compound	value (lab-measured) [1]
SnO2 (P42/mnm): Mode Grüneisen parameter, -dln(frequency)/dln(volume), of the A1g Raman mode (633 cm-1) of rutile SnO2 under pressure up to 14 GPa; positive means the mode stiffens under compression	1.65
SnO2 (P42/mnm): Mode Grüneisen parameter (B/ω)(dω/dP) of the B2g Raman mode near 777 cm-1 under hydrostatic pressure (positive: frequency rises under compression)	1.56
SnS2 (P-3m1, powder): Pressure derivative of the bulk modulus of SnS2, dK/dP at zero pressure, from an equation-of-state fit (K0 = 27.9 GPa) to powder diffraction data up to 10 GPa; positive means the crystal stiffens under pressure	10.7
Te2Pd (P-3m1, powder): Pressure derivative of the bulk modulus, dB/dP at zero pressure (positive means stiffening), from a Birch-Murnaghan fit over 0 to 8 GPa at room temperature (methanol-ethanol medium, B0 = 62.9 GPa)	6.7
LaS (Fm-3m, powder): Relative volume V/V0 of NaCl-type LaS compressed to just before its B1 to B2 transition at 27-28 GPa (V0 is the volume at ambient pressure)	0.82
GaN (P63mc): Volume derivative dln(eps_inf)/dlnV of the electronic dielectric constant of wurtzite GaN, averaged over ordinary and extraordinary polarisations, under hydrostatic pressure up to 8 GPa at room temperature (positive: the permittivity falls under compression)	1.22
Cr2N (P-31m): Pressure derivative of the bulk modulus of Cr2N at zero pressure, K0' = dK/dP (positive: stiffens under compression), from a third-order Birch-Murnaghan fit of volume against pressure with K0 = 275(23) GPa; uncertainty 2.0, as large as the value	2
PdTe2 (P-3m1): Axial ratio c/a at a pressure of 27 GPa, down from 1.27 at ambient pressure	1.24